PtAs2
Energy gap: 0.5 eV

YbAs
Energy gap: 0 eV

Eu(ZnAs)2
Energy gap: 1.12 eV

ScAs
Energy gap: 0 eV